The band gap is 1.65 eV for CsHgSbSe3, 2.47 eV for Cs3Bi0.96Sb1.04Br9, 1.92 eV for Cs2MgSn3Se8 and 4.27 eV for CsPb2Cl5.